| composition | value [1/GPa], measured |
|---|---|
| AsS (C2/c, C2/c setting): Linear compressibility of beta-As4S4 along b (9.334 A, C2/c setting) at zero pressure, -(1/b) db/dP, positive for shrinking, from hydrostatic data to 2.86 GPa | 0.032 |
| NbN (P63/mmc, powder): Slope of the relative lattice constant c/c0 with hydrostatic pressure, d(c/c0)/dP, in hexagonal ε-NbN, from a least-squares fit on compression to about 20 GPa (negative means that c shrinks; c0 = 11.2497 Å) | -0.00077 |